Dysprosium bismuthide has no band gap: it is a metal.

The band gap of Bi3O4Cl is 2.8 eV.